RhSi3Th is a metallic conductor, and has no band gap.

Thorium is metallic, so its band gap is 0 eV.

Pt5Th is a metal (Eg = 0 eV).

PdTh2 is a metallic conductor, and has no band gap.

Pt3Th7 is a metal (Eg = 0 eV).

C2CoTh is metallic, so its band gap is 0 eV.